Band gap
- V2PbO6: 2.6 eV
- ScVO4: 3.49 eV
- Mn2V2O7: 1.75 eV
- V3Sn: 0 eV
- V8C7: 0 eV
- Na2CaV4O12: 2.92 eV
- ScV0.1P0.9O4: 4.24 eV
- V3Pt: 0 eV
- FeVO4: 2.1 eV
- V3B2: 0 eV